Another example is FeSi₄P₄, with a band gap of 1.18 eV. The band gap of PRhTa is 0 eV, as it is metallic.